Reported measurements

formula & method & value [fraction of Zr sites] \\
\hline
ZrB2 (P6/mmm, polycrystal): Approximate V fraction x in arc-melted Zr1-xVxB2 up to which the lattice contracts (c falls, a stays nearly constant), taken as the solubility limit of V & experiment & 0.05 \\